Band gap
- La3AsS5Br2: 2.83 eV
- Tl2S5: 1.5 eV
- TlBiS2: 0.4 eV
- CsGaSnS4: 3.02 eV
- Al2S3: 4.1 eV
- K3Sm(AsS4)2: 2.2 eV